| Material | Band gap (eV) |
|---|---|
| La₂TeO₆ | 4.3 |
| YOF | 7.2 |
| CsBa₂Nb₃O₁₀ | 3.25 |
| NaAl₁₁O₁₇ | 6.0 |
| Sm₂CuO₄ | 1.2 |
| BaNbO₂N | 1.7 |